With a forbidden gap of around 3.55 eV, TaAgSe2O7 is a wide-gap material.

AgIn2 is a metallic conductor, and has no forbidden gap.

For Ag3AuTe2, the forbidden gap is about 0.58 eV.

Take the forbidden gap of Ag2BiO3 to be 1.25 eV.

The conduction band of Eu3Ag2Ge2Se8 lies 2.0 eV above its valence band.

The valence and conduction bands of Ag2BaSnS4 are separated by 1.88 eV.